InSbMoO6
Gap: 2.9 eV

LiLu(MoO4)2
Gap: 3.58 eV

MoB2
Gap: 0 eV

NdMo6Se8
Gap: 0 eV